The valence and conduction bands of Bi₂ZnOB₂O₆ are separated by 3.03 eV.

It takes about 1.56 eV to lift an electron across the bandgap of B (β-rhombohedral).

B₂LaRh₃ is metallic, so its bandgap is 0 eV.

The valence and conduction bands of boron thiophosphate (BPS₄) are separated by approximately 3.3 eV.